Table 2. Band gap of some solids
Material	Eg (eV)
Ce₂PdIn₈	0
In0.99Ga0.01As	0.41
In₄S₅	0.9
Al1.04In0.96P2	2.3